| Crystal | Eg (eV) |
|---|---|
| dicalcium plumbide (Ca2Pb) | 0.46 |
| Pb9Sb22S42 | 1.48 |
| RbPb2Br5 | 3.51 |
| Pb7Bi4Se13 | 0.29 |